For Cs2InAgBr6, the band gap is approximately 2.36 eV.

AgTe3 is a metal, with no band gap.